Band-gap energy
- CsHfCuSe3: 1.2 eV
- CsCuCe2S6: 2.0 eV